PbTa2V2O11 has a 2.24 eV energy gap.

CaTa2O6 is a wide-gap material. Its energy gap is about 4.0 eV.